LaNi3.5Mn1.5 (P6/mmm, for Mn) | experimental | ordered moment 3 μB
NdPt (Cmcm, give or take 0.2, at 4.2 K, by neutron diffraction, on a polycrystal, for Nd) | experimental | ordered moment 2.3 μB
Fe (Im-3m, film, 15 nm, bcc, for Fe, 300 K) | experimental | ordered moment 2.3 μB
HoFe11Mo (I4/mmm, for Fe, 6 K) | experimental | ordered moment 1.6 μB
ErTiGe (P4/nmm, give or take 0.2, at 2 K, by neutron diffraction, on a powder, for Er) | experimental | ordered moment 8.6 μB
Ba2FeMoO6 (Fm-3m, give or take 0.1, at 10 K, by neutron diffraction, on a powder, for Fe) | experimental | ordered moment 4.1 μB
Mn5O8 (C2/m, powder, for Mn, 9 K) | experimental | ordered moment 3.8 μB
NiC2(SN)2 (C2/m, at 1.5 K, by neutron diffraction, on a powder, for Ni) | experimental | ordered moment 1.8 μB
NaCeO2 (I41/amd, powder, for Ce, 1.5 K) | experimental | ordered moment 0.57 μB
NbMnP (Pnma, orthorhombic Pnma, for Mn) | experimental | ordered moment 1.2 μB
Cr4PtGa17 (R3m, rhombohedral half-Heusler-type with breathing pyrochlore Cr lattice, for Cr) | experimental | ordered moment 0.23 μB
CrReO4 (C2/m, powder, for Cr, 2 K) | experimental | ordered moment 1.9 μB
Cu0.7Zn0.3Cr2Se4 (Fd-3m, for Cr) | experimental | ordered moment 2.6 μB
NaMnSb (P4/nmm, at 24 K, by neutron diffraction, for Mn) | experimental | ordered moment 4.1 μB
La2CuO4 (Cmce, at a low temperature, by neutron diffraction, on a single crystal, for Cu) | experimental | ordered moment 0.6 μB
TlFeS2 (C2/m, for Fe) | experimental | ordered moment 1.9 μB
LaMnSbO (P4/nmm, at about 2 K, by neutron diffraction, on a powder, for Mn) | experimental | ordered moment 3.5 μB
BaMoP2O8 (C2/m, powder, monoclinic yavapaiite-type, for Mo, 1.5 K) | experimental | ordered moment 1.4 μB
MnPSe3 (R-3, powder, for Mn, 4.2 K) | experimental | ordered moment 4.7 μB
YFe9.5Mo2.5 (I4/mmm, for Fe, 6 K) | experimental | ordered moment 1.3 μB
CaMnBi2 (P4/nmm, at 10 K, by neutron diffraction, on a powder, for Mn) | experimental | ordered moment 3.7 μB
Sr2Cu3(ClO2)2 (I4/mmm, for Cu, 10 K) | experimental | ordered moment 0.4 μB
NiCl2 (R-3m, for Ni) | experimental | ordered moment 2.1 μB
DyMn2O5 (Pbam, orthorhombic Pbam (weakly distorted to Pm), LT commensurate magnetic phase, for Mn, 2 K) | experimental | ordered moment 3 μB